PtSi is a metal ($E_g$ = 0 eV).

For PtGe₂, the energy gap is zero.

NdPt₃Si has no energy gap: it is a metal.

SrPt₂ is metallic, so its energy gap is 0 eV.

Pt₃Y₇ is metallic, so its energy gap is 0 eV.

For PtSn, the energy gap is zero.

Tl₂Pt₃ is a metal, with no energy gap.

For UPt₃, the energy gap is zero.

For Rb₂PtI₆, $E_g$ = 1.33 eV.

Pt has an energy gap of 0 eV. It is a metal.